Some typical values of the gap are 0.34 eV for calcium iridate (CaIrO3), 1.0 eV for Ca2CdAs2, 6.97 eV for Ba2Ca(BO2)6 and 0 eV for KCa2Fe4As4F2.